Table 5. Bandgap of some solids
Material	Eg (eV)
MoP	0
CaMo6S8	0
MoB	0
MoB2	0
Mo4Ru2Se8	1.3
Mo0.5Ru0.5	0
ErMo6Se8	0
Sr2MgMoO6	2.7
ZnMoO4	3.22
Mo4P3	0